Cu₃PS₃Se has a band gap of 2.06 eV. For KSnAsS₅, $E_g$ = 2.11 eV. How wide is the band gap in Pb₂GeS₄? It's 2.29 eV. Consider FeAsS, which has a band gap of 0.78 eV. The band gap is 0.4 eV in TlBiS₂, against 0.2 eV in Bi2Te1.5S1.5.